The conduction band of YRuO3 lies 0.07 eV above its valence band.

The valence and conduction bands of Ba3SiO are separated by about 0.62 eV.